Band gap
- KClO₃: 8.0 eV
- PbFe0.5Nb0.5O3: 2.67 eV